MgSiP2 is characterized by a bandgap of 2.03 eV. ScV0.2P0.8O4 has a bandgap of about 4.18 eV.